| Crystal | Eg (eV) |
|---|---|
| Sr2ZnMoO6 | 2.7 |
| Sr2ZnGe2OS6 | 3.3 |
| silver niobium oxide (AgNbO3) | 2.8 |
| Ba2ZnCu2(SeO)2 | 2.22 |
| SrIrO3 | 0 |
| ScCuCa0.05O2 | 3.93 |
| tungstic oxide (WO3) | 2.7 |
| calcia | 7.0 |
| NaEr(MoO4)2 | 3.69 |
| Li2HfTeO6 | 3.98 |